La2Rh3Si5 has no gap: it is a metal.

LaNi2Cu3 has no gap: it is a metal.

La2Sb is a metal, with no gap.

La2PbSe4 and LaCl3 have gaps of 1.26 and 7.0 eV, respectively.

For La3Se4Cl, $E_g$ = 1.75 eV.